| Compound | Band gap (eV) |
|---|---|
| KTbSe4 | 1.65 |
| KB3P2S10 | 3.49 |
| KBa2Ta3O10 | 3.5 |
| KInSn2S6 | 2.17 |